For CuSSe, the energy gap is zero. CsCdAuS2 possesses an energy gap of around 3.06 eV. PdPS and Li6PS5Cl have energy gaps of 1.4 and 3.88 eV, respectively. What is the energy gap of ZnS0.7O0.3? It is 3.1 eV. For DyMo6S8, the energy gap is zero.